The conduction band of GeS0.46Se0.54 lies 1.36 eV above its valence band.

Another example is NaBa4Ge3S10Cl, with a forbidden gap of around 3.49 eV.

Consider GeS0.63Se0.37, which has a forbidden gap of 1.42 eV.

YGeAu has no forbidden gap: it is a metal.